Some typical values of the energy gap are 3.21 eV for Ti0.995V0.005O2, 3.2 eV for Sr₃Ti₂O₇, 0.78 eV for SnZr0.58Ti0.42Se3, 0 eV for Ti₅Ge₃, 3.4 eV for BaTi₂O₅, 1.94 eV for Er₂Ti₂S₂O₅, 3.54 eV for K₂Ti₄O₉, 0 eV for Ti₃Se₄, 2.5 eV for Fe₁₀Ti₁₀O₃₅ and 0 eV for Ti₇₅Nb₂₅.